formula	unit cell (experimental)
Hg3S2Cl2 (I213)	a = 8.905 Å
CeB6 (Pm-3m, 298 K)	a = 4.141 Å, 10.14 Å³ per atom
FeGe (P213, cubic B20, 290 K)	a = 4.701 Å
ErTiTaO6 (Pbcn)	a = 14.559 Å, b = 5.52 Å, c = 5.16 Å
C6H5N (P21/c, 90 K)	9.89 Å³ per atom
Cr3C2 (Pnma)	a = 5.54 Å, b = 2.833 Å, c = 11.494 Å, 9.02 Å³ per atom
CaSb2O6 (P-31m, 294 K)	a = 5.24 Å, c = 5.022 Å, 13.27 Å³ per atom
GdFe2BiO6 (Pnma)	c = 5.394 Å
PrH3(CO2)3 (R3m, 296 K)	a = 10.634 Å, c = 4.081 Å
MgCdAg2 (Fm-3m)	a = 6.639 Å, 18.29 Å³ per atom
DyPaO4 (Fm-3m)	a = 5.381 Å
AgSbO3 (Fd-3m)	a = 10.23 Å, 13.38 Å³ per atom